The forbidden gap is 3.06 eV for Sr2SnS3F2, 1.7 eV for AgGaSnSe4, 2.38 eV for Li2SnS3, 3.6 eV for SnO2, 3.3 eV for CsSn2Br5, 0.94 eV for Cu2CdSnSe4, 2.5 eV for Pb2.2Sn0.8O4, 0.95 eV for NaSnP, 0 eV for LaRhSn and 0.21 eV for Sn1.03Te.